The conduction band of Cu2ZnSn0.8Si0.2Se4 lies 1.3 eV above its valence band. It takes approximately 1.95 eV to lift an electron across the bandgap of HgGa2Se4.